Measured properties

| formula | unit cell, experimental |
|---|---|
| Ca2Hf7O16 (R-3) | a = 6.329 Å, c = 26.396 Å, 12.21 Å³ per atom |
| BaTiO3 (R3m) | a = 5.655 Å, c = 6.955 Å, 12.84 Å³ per atom |